Experimental results

Measurements on Co3(PO4)2 (P21/c, for Co, 4.2 K) yield an ordered moment of 3.8 μB.

Measurements on Sr2MnCu0.94SO3 (P4/nmm, for Mn, 4 K) yield an ordered moment of 3.6 μB.

Measurements on NdAgSb2 (P4/nmm, powder, for Nd, 1.4 K) yield an ordered moment of 2.3 μB.

Measurements on CuO (C2/c, monoclinic tenorite, AF1 collinear AFM phase, for Cu) yield an ordered moment of 0.68 μB.

Measurements on NdNi2B2C (I4/mmm, powder, for Nd, 1.5 K) yield an ordered moment of 2.1 μB.

By experiment, one obtains for CrReO4 (C2/m, powder, for Re, 2 K) an ordered moment of 0.3 μB.

Measurements on CuV2O6 (P-1, assuming one of two possible magnetic structures, extrapolated to 0 K, by neutron diffraction, on a powder, for Cu) yield an ordered moment of 0.72 μB.

Measurements on FeP (Pnma, MnP-type orthorhombic, helimagnetic, for Fe) yield an ordered moment of 0.46 μB.